- EuO (Fm-3m): Ferromagnetic Curie temperature of Eu1-xBaxO with about x = 0.088 of the Eu replaced by Ba (pure EuO: 69 K): value (measured) 58.45 K
- Mn2GaCo (F-43m): Curie temperature (ferromagnetic order, as the source describes it) of CoMnCrGa, which is Mn2CoGa with half of its Mn replaced by Cr, the Mn and Cr being mixed over the 4b and 4c sites; the approximate temperature itself, not a shift: value (measured) 807 K
- Zn(CrS2)2 (Fd-3m): Neel temperature of single-crystal ZnCr2S4, below which the paramagnet orders as an incommensurate helical antiferromagnet: value (measured) 13.8 K
- BaRuO3 (Pm-3m, powder): Ferromagnetic Curie temperature of cubic BaRuO3 under hydrostatic pressure just above 20 kbar (2 GPa), where it levels off after falling from 60 K at ambient pressure (approximate): value (measured) 50 K